Sr2InO3CuS's bandgap is approximately 2.29 eV.

CuCo2S4 is a metal, with no bandgap.

Cs2NaBiCl6 has a 3.42 eV bandgap.

Cs2Hg6S7 (Eg = 1.63 eV) is a semiconductor.